The conduction band of SmInO3 lies 4.12 eV above its valence band. Take the band gap of samarium orthoferrite (SmFeO3) to be about 2.06 eV.